For AgBiSe2, the band gap is 0.6 eV.

Ag2BaSiS4 is known to have a band gap of around 2.2 eV.